Laboratory data

In the laboratory, H7C3SN3O3 (P21/c, 153 K) shows a unit cell of 10.02 Å³ per atom.

According to lab measurements, NaH4CNO2 (P21/c) has a unit cell of 11.47 Å³ per atom.

According to lab measurements, Np3Tl (Pm-3m) has a unit cell of a = 4.712 Å, 26.16 Å³ per atom.

In the laboratory, Rb2NaZn2H5C4O14 (P21/c) shows a unit cell of 11.19 Å³ per atom.

In the laboratory, AuSe (C2/m, powder) shows a unit cell of b = 3.668 Å.

According to lab measurements, Eu4C2N4F5 (P-421c, 294 K) has a unit cell of a = 16.053 Å, c = 6.515 Å, 13.99 Å³ per atom.

In the laboratory, FeSeO3F (P21/c, 293 K) shows a unit cell of 12.81 Å³ per atom.

In the laboratory, BiAsO4 (P21/c) shows a unit cell of 13.35 Å³ per atom.

According to lab measurements, C12H40N4Pb3I10 (Cmc21, 2D Ruddlesden-Popper perovskite, n = 3, orthorhombic, Cmc21 setting) has a unit cell of a = 52.016 Å, b = 8.973 Å, c = 8.975 Å.

According to lab measurements, C2H6O4S (Fdd2, 220 K) has a unit cell of a = 12.057 Å, b = 15.918 Å, c = 5.8 Å, 10.70 Å³ per atom.

According to lab measurements, Ce2Si2.5Al0.5O3.5N3.5 (P-421m) has a unit cell of a = 7.792 Å, c = 5.069 Å.

In the laboratory, Sr3NbGa3(SiO7)2 (P321) shows a unit cell of a = 8.284 Å, c = 5.077 Å.

According to lab measurements, NdTaO4 (C2/c) has a unit cell of 13.06 Å³ per atom.

According to lab measurements, Pr11Ni4In9 (Cmmm, polycrystal) has a unit cell of c = 3.754 Å.

In the laboratory, KMnSb (P4/nmm, powder, 11 K) shows a unit cell of a = 4.629 Å.

According to lab measurements, Au0.87Ru0.13 (Fm-3m, nanostructure) has a unit cell of a = 4.05 Å.

According to lab measurements, NaNdSiO4 (Pna21) has a unit cell of a = 20 Å, b = 9.28 Å, c = 5.45 Å, 12.04 Å³ per atom.

In the laboratory, CeNi5 (P6/mmm) shows a unit cell of a = 4.878 Å, c = 4.006 Å.

According to lab measurements, Ca7Ni(IrO6)2 (R-3c) has a unit cell of a = 9.272 Å, c = 11.082 Å.

According to lab measurements, Sr0.99Eu0.01AlSiN3 (Cmc21) has a unit cell of a = 9.843 Å, b = 5.76 Å, c = 5.177 Å.

In the laboratory, ReSi (P213, powder) shows a unit cell of a = 4.775 Å.

In the laboratory, C22H40N2O4 (P-1, 180 K) shows a unit cell of a = 5.473 Å, b = 6.878 Å, c = 16.382 Å.

According to lab measurements, Na4TeO5 (P-1) has a unit cell of a = 5.563 Å, b = 5.714 Å, c = 8.462 Å.

In the laboratory, SrMn2Sb2 (P-3m1, powder, trigonal CaAl2Si2-type, hexagonal setting, 300 K) shows a unit cell of a = 4.589 Å, c = 7.753 Å.

In the laboratory, Cu2O (Pn-3m, cubic cuprite, 300 K) shows a unit cell of a = 4.273 Å.

In the laboratory, CsCN5H (P212121, 200 K) shows a unit cell of a = 6.066 Å, b = 8.564 Å, c = 17.831 Å, 14.47 Å³ per atom.

In the laboratory, H16C6BrN (P212121, 295 K) shows a unit cell of a = 8.023 Å, b = 8.308 Å, c = 13.587 Å, 9.43 Å³ per atom.

According to lab measurements, ThMo2O8 (P-3) has a unit cell of a = 17.593 Å, c = 6.238 Å, 16.89 Å³ per atom.

In the laboratory, LaB4Ir4 (P42/n) shows a unit cell of a = 7.672 Å, c = 3.974 Å, 12.99 Å³ per atom.

In the laboratory, ZnP2H11C3NO7 (P-1, 110 K) shows a unit cell of 9.20 Å³ per atom.

According to lab measurements, BaPbF6 (R-3m) has a unit cell of a = 7.45 Å, c = 7.53 Å, 15.08 Å³ per atom.

According to lab measurements, UWC2 (Pnma) has a unit cell of a = 5.629 Å, b = 3.251 Å, c = 10.974 Å.